Cs3Sb1.48Bi0.52Cl9's band gap is 2.83 eV.

Another example is KBiSe₂ (alloy), with a band gap of approximately 0.84 eV.